Table 9. Energy gap of some solids
Material	Eg (eV)
AlAs	2.16
Gd₃Al₅O₁₂	5.87
Y₂AlGe₃	0
Al₅C₃N	2.2
CuAlCl₄	4.39
Ce₃Al	0
CuAl	0
Cu₄Al₃	0
Si₄Al₂O₂N₆	6.2
SrAlSiH	0.63